{"formula": "GaP (F-43m): Bowing parameter c of the indirect (X) band gap of GaP1-xSbx, the same at 10 and 300 K; positive means the gap lies c·x(1-x) below the straight line from GaP to GaSb", "source": "measured", "value [eV]": 2.06}
{"formula": "ZrO2 (Fm-3m): Band gap of ZrO2 in the monoclinic P21/c structure (the gap itself, not a difference), from a direct-gap extrapolation over absorption coefficients of 25-70 per micrometre. The same study's lower value for the cubic fluorite phase, stabilized with yttria, is 6.1 eV, so the monoclinic gap is the smaller", "source": "measured", "value [eV]": 5.83}
{"formula": "TiO2 (P42/mnm, film): Apparent band gap reduction of rutile TiO2 (undoped minus doped, positive means narrower; approximate) when N replaces 2 ± 1 at.% of the anions, due to new states just above the valence band top", "source": "measured", "value [eV]": 0.5}
{"formula": "MoSeS (P3m1, film, 1 layer, 4 K): B-exciton energy (an absolute energy, not a shift, and not the lowest exciton) of a Janus-ordered MoSSe monolayer with all Se on one face and all S on the other; a monolayer with S and Se randomly mixed, measured the same way, has its resonance at a very similar energy, so the ordering hardly moves it", "source": "measured", "value [eV]": 1.965}
{"formula": "WS2 (P63/mmc, film, 2 layers, 12 K): Energy of the direct A exciton (1s, the higher of two split components) in a WS2 bilayer with the unchanged 2H (AA') stacking, the reference for 2.099 eV in a bilayer with 3R (AB) stacking, which is about 4 meV lower. This is an exciton energy, not the indirect band gap", "source": "measured", "value [eV]": 2.103}
{"formula": "ZnO (P63mc, wurtzite): C5", "source": "measured", "value [eV]": -1.53}
{"formula": "InP (F-43m): Average thermal activation energy of the deep Ru acceptor in Ru-doped InP, counted downward from the conduction band edge, from Arrhenius plots of current-voltage curves under hole injection (dilute Ru doping)", "source": "measured", "value [eV]": 0.52}
{"formula": "SiC (P63mc, 6-layer polytype): Arrhenius activation energy Q for diffusion of dilute Ga in 6H-SiC between 2050 and 2300 C, with D = D0 exp(-Q/kT); a diffusion activation energy, not a substitution or solution energy", "source": "measured", "value [eV]": 5.5}
{"formula": "SiC (P63mc, 4-layer polytype): Ionisation energy of the Mg acceptor in 4H-SiC: depth of its level above the valence-band edge (approximate, from a fit that allows for the acceptor's excited states, at about 1e19 Mg per cm3)", "source": "measured", "value [eV]": 0.6}
{"formula": "CdS (P63mc): Binding energy of an exciton to an isolated Te atom on a S site in CdS (positive means below the free exciton), from a no-phonon energy of 2.36 +/- 0.05 eV inferred from the measured emission band; dilute Te", "source": "measured", "value [eV]": 0.22}
{"formula": "GaCuSe2 (I-42d, polycrystal): Optical bowing parameter b of the lowest band gap of chalcopyrite CuGa(Se1-xTex)2, x being the fraction of Se replaced by Te (0 to 1), defined by Eg(x) = (1-x)Eg(CuGaSe2) + x Eg(CuGaTe2) - b x(1-x); positive b means the gap lies below the straight line between the end members (measurement of Chatraphorn and co-workers, 1985)", "source": "measured", "value [eV]": 0.34}
{"formula": "GeO2 (P42/mnm): Photon energy of the fast sub-gap luminescence band of rutile GeO2 crystals, ascribed to the singlet-to-singlet transition of an oxygen-deficient centre modified by sodium from the growth flux (not shown to be an isolated oxygen vacancy). It is an emission energy within the centre, not a shift of the gap", "source": "measured", "value [eV]": 3}
{"formula": "WS2 (R3m, nanostructure, 1 layer): B exciton energy (not the lowest exciton) of monolayer WS2 with 2.0 at% V on W sites, up from 2.42 eV in the undoped monolayer", "source": "measured", "value [eV]": 2.49}
{"formula": "TiO2 (I41/amd, powder): Optical band gap of oxygen-rich anatase calcined at 700 °C, down from 3.10 eV in the control; the authors attribute the narrowing to interstitial oxygen, whose amount was not determined", "source": "measured", "value [eV]": 2.86}
{"formula": "FeSi2 (Cmce, film, 8 K): Peak energy at 8 K of the impurity- or defect-related C-band photoluminescence (a sub-gap emission, not the band gap) of beta-FeSi2 after Cu was diffused in (under 1 at.% Cu); it lies 0.02 eV below the 0.77 eV of undoped films", "source": "measured", "value [eV]": 0.75}
{"formula": "LiInS2 (Pna21, 300 K): Band gap of LiInS2 at 300 K (the gap itself, not a shift), found the same in all the off-stoichiometric crystals studied, whose sulfur-vacancy absorption band is removed by S2 annealing: no change of gap with native defect content was seen (vacancy concentration not stated)", "source": "measured", "value [eV]": 3.57}
{"formula": "GaSe (P63/mmc): Height above the valence band top of the shallow acceptor level in Sb-doped p-type GaSe, from the temperature dependence of the Sb-enhanced 1.66 eV luminescence band (positive is into the gap; Sb amount and site not stated)", "source": "measured", "value [eV]": 0.09}
{"formula": "GaS (P63/mmc, 77 K): Photon energy of the below-gap photoluminescence band of Cd-doped p-type GaS at 77 K, attributed to a complex of a Cd acceptor and a vacancy (a defect emission, not the band gap)", "source": "measured", "value [eV]": 1.95}
{"formula": "RbI (Fm-3m, 295 K): Peak photon energy of the F absorption band (I vacancy holding one electron, the neutral vacancy) in rock-salt RbI at room temperature and one atmosphere", "source": "measured", "value [eV]": 1.66}
{"formula": "Zn (P63/mmc): Formation energy of a Zn vacancy in zinc, from a trapping-model fit to positron data taken along [10-10] (±0.03 eV; positive means it costs energy to form)", "source": "measured", "value [eV]": 0.6}
{"formula": "LiF (Fm-3m, 80 K): Photon energy of the luminescence-excitation (absorption) maximum that oxygen adds inside the gap of Li2O-doped LiF at 80 K, assigned to charge transfer from O2- on a fluorine site to the neighbouring charge-compensating fluorine vacancy (oxygen amount not given)", "source": "measured", "value [eV]": 6.1}
{"formula": "InN (P63mc, wurtzite, 295 K): bowing of the direct gap over the entire composition range", "source": "measured", "value [eV]": 1.43}
{"formula": "Si (Fd-3m): Bowing (x^2) coefficient of the low-temperature indirect (X-band) gap of Si1-xGex, Eg = 1.155 - 0.43x + 0.206x^2 eV with x the Ge fraction; positive means the gap sags below a straight line", "source": "measured", "value [eV]": 0.206}
{"formula": "CdTe (F-43m): Optical photoionization threshold of the V2+/V3+ level that substitutional vanadium introduces in the CdTe gap (lowest photon energy that ionizes the level, which lies 0.95 eV below the conduction band)", "source": "measured", "value [eV]": 1.03}